Energy gap
- YbS: 1.0 eV
- MgYb₂S₄: 2.5 eV
- Zn: 0 eV
- Li0.1Zn0.9Ge1.1Ga0.9N3: 3.1 eV